Zn3In2S6 is a semiconductor whose forbidden gap is around 2.81 eV.

In4Se3 is characterized by a forbidden gap of 0.65 eV.

It takes 1.48 eV to lift an electron across the forbidden gap of Ir6In32S21.

Another example is Cu0.8Ag0.2In5S8, with a forbidden gap of 1.34 eV.

How wide is the forbidden gap in Ga0.8In1.2Se3? It's approximately 2.19 eV.

What is the forbidden gap of InTe? It is approximately 0.22 eV.